Tl3Y has a gap of 0 eV. It is a metal. Eg(Tl2Te3) = 0.7 eV. TlInS2 is a semiconductor whose gap is 2.2 eV. With a gap of around 1.66 eV, Tl0.9In0.9Sn0.1Se2 is a semiconductor. Take the gap of TlTaS3 to be 0.78 eV. Tl3NbS4 has a 2.58 eV gap. Another example is Tl2SnS3, with a gap of 1.44 eV. The accepted value for the gap of Tl3VS4 is around 1.8 eV. How wide is the gap in TlSbP2Se6? It's 1.68 eV. It takes approximately 1.5 eV to lift an electron across the gap of Tl2S5.